MoWSe4 (P63/mmc, reflectance, 80 K) | measured | smallest direct gap 1.6 eV
Ag3AsS3 (R3c, optical absorption) | measured | smallest direct gap 2.17 eV
La0.92Bi1.08S3 (C2/m, monoclinic C2/m tunnel structure, UV-Vis diffuse reflectance, 300 K) | measured | smallest direct gap 1.08 eV
Ba0.44Sr0.56TiO3 (Pm-3m, film, cubic perovskite, spectroscopic ellipsometry) | measured | smallest direct gap 3.69 eV